composition & method & transverse speed of sound [km/s] \\
\hline
Al (Fm-3m, by resonant ultrasound spectroscopy, on an annealed polycrystal) & experiment & 3.1 \\
ZrFe2 (Fd-3m, on a polycrystal) & experiment & 3.1 \\
Cr (Im-3m, polycrystal, 293 K) & experiment & 4 \\
NaCl (Fm-3m, B1 rock salt, 300 K) & experiment & 2.6 \\
SrCO3 (Pnma) & experiment & 2.8 \\
NaCl (Fm-3m) & experiment & 2.6 \\